BaAgBi (P63/mmc) | lab-measured | unit cell a = 4.953 Å, c = 9.146 Å
C9H10ClNO2 (P-1, 120 K) | lab-measured | unit cell 9.97 Å³ per atom
Nb2.996Pt1.004 (Pm-3n) | lab-measured | unit cell a = 5.154 Å
SrCaB5H2ClO10 (P1) | lab-measured | unit cell 10.34 Å³ per atom
YbPaO4 (Fm-3m) | lab-measured | unit cell a = 5.331 Å
Ba2GeSe2Te2 (P21/m) | lab-measured | unit cell a = 7.321 Å, b = 7.191 Å, c = 9.285 Å
Y2CrCoO6 (Pnma) | lab-measured | unit cell a = 5.473 Å, b = 7.452 Å, c = 5.193 Å
C5H6N2NiO6 (P-1, 200 K) | lab-measured | unit cell 9.54 Å³ per atom